Experiment gives InI (Cmcm) an elastic constant C11 of 26 GPa. Experiment gives Cu0.9Au0.1 (Fm-3m) an elastic constant C11 of 175 GPa.